E_g(CsInTe2) = 2.16 eV.

Ag2Mo3Te3O16 exhibits an energy gap of 2.85 eV.

Zinc gallium telluride is a semiconductor. Its energy gap is about 1.35 eV.

AgTe4Au is a metal (E_g = 0 eV).

The accepted value for the energy gap of Cd(InTe2)2 is 1.15 eV.

The energy gap of Bi2Te1.584S1.416 is around 0.2 eV.

Bi3Te is a metallic conductor, and has no energy gap.

The energy gap in Pb0.8Sn0.2Te amounts to approximately 0.2 eV.

What is the energy gap of cadmium(II) telluride? It is around 1.48 eV.

PbTe0.6Se0.35S0.05 is a narrow-gap material whose energy gap is around 0.31 eV.